formula, source, unit cell
"BaCrFeAs2 (I4/mmm, ThCr2Si2 type tetragonal, Cr/Fe disordered, 2 K)", measured, "a = 3.979 Å, c = 13.253 Å"
HoGaNi (Pnma), measured, "a = 6.811 Å, b = 4.275 Å, c = 7.318 Å, 17.76 Å³ per atom"
"In0.97998Sn0.02002 (I4/mmm, 78 K)", measured, c = 4.96 Å
BaH2Cl2O7 (C2/c), measured, b = 7.832 Å
Ce3MnAl24Cu8 (Pm-3m), measured, "a = 8.38 Å, 16.35 Å³ per atom"
"Cs2NaLuCl6 (Fm-3m, powder)", measured, a = 10.655 Å
"CsYbF3 (Pm-3m, powder)", measured, a = 4.613 Å
USi3 (Pm-3m), measured, a = 4.035 Å
CaH8Cl2O4 (P21/c), measured, 13.04 Å³ per atom
LaSn3 (Pm-3m), measured, "a = 4.772 Å, 27.17 Å³ per atom"
"LiAg3(IrO3)2 (C2/m, powder, 295 K)", measured, "a = 5.287 Å, b = 9.151 Å, c = 6.503 Å"
"TaSe3 (P21/m, monoclinic layered TaSe3, 298 K)", measured, "a = 9.822 Å, b = 3.495 Å"
"TiS (P-6m2, powder)", measured, "a = 3.287 Å, c = 3.21 Å"
KYbSe2 (R-3m), measured, a = 4.111 Å
"LiV(SiO3)2 (C2/c, 293 K)", measured, "a = 9.63 Å, b = 8.585 Å, c = 5.308 Å"
Cu1.35Mn0.71As0.94 (P4/nmm), measured, "a = 3.815 Å, c = 6.28 Å"
FeWO4 (P2/c), measured, 11.25 Å³ per atom
Sn2S3 (Pnma), measured, "a = 8.864 Å, b = 3.747 Å, c = 14.02 Å, 23.28 Å³ per atom"
Ga0.9866Ta0.4934Nb0.5Cr0.02O4 (P2/c), measured, "a = 4.595 Å, b = 5.569 Å, c = 4.958 Å"
"Y2Cr0.4Ga0.6SbO7 (Fd-3m, pyrochlore, Cr/Ga/Sb disordered, 2 K)", measured, a = 10.151 Å
"Te (P3221, powder)", measured, "a = 4.458 Å, c = 5.927 Å"
ZrRh (Pm-3m), measured, "a = 3.295 Å, 17.89 Å³ per atom"
Ga (Cmce), measured, "a = 4.517 Å, b = 7.645 Å, c = 4.511 Å, 19.47 Å³ per atom"
"CeSiO4 (I41/amd, powder, zircon, 300 K)", measured, "a = 6.96 Å, c = 6.213 Å"
"CdH6C2O7 (P-1, 100 K)", measured, 9.67 Å³ per atom
Sm2O3 (I213), measured, "a = 10.93 Å, 16.32 Å³ per atom"
K2RhF6 (P-3m1), measured, "a = 5.74 Å, c = 4.65 Å"
InHg (R-3m), measured, "a = 3.572 Å, c = 13.168 Å, 24.25 Å³ per atom"
"CeCuSe2 (P21/c, 153 K)", measured, "a = 6.763 Å, b = 7.531 Å, c = 7.165 Å"
Na2TiTeO6 (R-3), measured, a = 5.22 Å
Mo8V4Al3C7.2O1.8 (P63/mmc), measured, "a = 2.99 Å, c = 23.21 Å"
"CaPbO3 (Pnma, powder)", measured, b = 8.149 Å